Reported measurements

Q: What saturation moment per atom has been measured for Co2TiGe (Fm-3m, L2_1 Heusler, 5 K)?
A: 0.485 μB.